LaMg0.6667Ta0.3333O3
Band gap: 4.6 eV

rubidium lanthanum tantalate
Band gap: 3.88 eV

lanthanum diiodide (LaI₂)
Band gap: 0 eV

lanthanum tetraboride
Band gap: 0 eV

lanthanum antimonide
Band gap: 0 eV

LaSbSe₂O
Band gap: 1.0 eV

La₂SnSe₅
Band gap: 1.65 eV

La₂CoIrO₆
Band gap: 0.26 eV

LaPdSi₃
Band gap: 0 eV

La₂IOs₂
Band gap: 0 eV